Measured properties

BaCrF5 (P212121) by measurement -> unit cell a = 4.945 Å
H9C6SN3 (P-1, 140 K) by measurement -> unit cell 9.90 Å³ per atom
Ti4.896Si2.984Al0.12 (P63/mcm) by measurement -> unit cell a = 7.453 Å, c = 5.149 Å
C3S8 (P-1) by measurement -> unit cell a = 4.42 Å, b = 9.136 Å, c = 11.762 Å
C13H5F2S2 (P21/c, 113 K) by measurement -> unit cell 11.46 Å³ per atom
CuSn(OH)6 (Pnnn, powder, orthorhombic double hydroxide perovskite, 300 K) by measurement -> unit cell a = 7.592 Å, b = 7.591 Å, c = 8.097 Å
Cs4U3Mo3O20 (P1) by measurement -> unit cell 18.76 Å³ per atom
C10H14ON10Cl2 (P2/c, 90 K) by measurement -> unit cell 10.00 Å³ per atom
TiFe (Pm-3m, powder, 295 K) by measurement -> unit cell a = 2.978 Å
Ti3O5 (C2/c, 300 K) by measurement -> unit cell 10.68 Å³ per atom
YAgSn (P63mc, polycrystal) by measurement -> unit cell a = 4.683 Å, c = 7.372 Å
RbDy2Cl7 (Pnma) by measurement -> unit cell a = 12.881 Å, b = 6.935 Å, c = 12.672 Å, 28.30 Å³ per atom